Table 7. Band gap of some solids
Material	Eg (eV)
LiI	6.1
LiNb0.94Ta0.06O3	3.87
Li0.6Ag0.4GaS2	3.4
LiGe2N3	4.16
LaLuO3	5.6
Lu2O3	5.5
LuI3	4.2
LuN	1.6
Lu2Si2O7	7.15
Lu3Ga5O12	5.53